When BaCoP2O7 (P-1) is measured, the unit cell is 12.73 Å³ per atom.

Researchers measured Pd0.63Ir0.37 (Fm-3m, nanostructure) and found that its unit cell is a = 3.89 Å.

Researchers measured Zn0.98Cd0.02S (F-43m, 298 K) and found that its unit cell is a = 5.417 Å.

When Ag2In2GeS6 (Cc, 293 K) is measured, the unit cell is a = 12.221 Å.

Researchers measured Mn0.86Pt3.14 (Pm-3m) and found that its unit cell is a = 3.9 Å.

When LiNb0.2Ta0.8O3 (R3c, ferroelectric R3c, hexagonal setting, 300 K) is measured, the unit cell is a = 5.151 Å, c = 13.791 Å.

When DyNiGe (Pnma, 293 K) is measured, the unit cell is a = 6.895 Å.

When C7H4O (P21/c) is measured, the unit cell is 9.87 Å³ per atom.

When Co2AsHO5 (Pnnm, 293 K) is measured, the unit cell is a = 8.277 Å, b = 8.559 Å, c = 6.039 Å, 11.88 Å³ per atom.

When HCS (P21/c, 293 K) is measured, the unit cell is 13.81 Å³ per atom.

When Pd3Au (Fm-3m, 298 K) is measured, the unit cell is a = 3.937 Å.

Researchers measured LuCl3 (C2/m, powder) and found that its unit cell is a = 6.7 Å, b = 11.607 Å, c = 6.396 Å.